Laboratory data

formula	electron mobility (measured) [cm²/(V s)]
GaN (P63mc, 1.1e+15 carriers per cm³, Hall, 300 K)	1480
InAs0.5P0.5 (F-43m, 2e+16 carriers per cm³, Hall, 300 K)	5507
Te (P3121, Hall, 295 K)	1890
TiS2 (P-3m1, 2.8e+20 carriers per cm³, in the basal plane, Hall, 300 K)	15
CuInSe2 (I-42d, film, 650 nm, 2.7e+13 carriers per cm³, Hall, 300 K)	790
Al0.6Ga0.4N (P63mc, 1.9e+18 carriers per cm³, Hall, 295 K)	30
In0.82Ga0.18As (F-43m, Hall, 300 K)	11000
CdTe (F-43m, 295 K)	1050
AlN (P63mc, Hall, 295 K)	426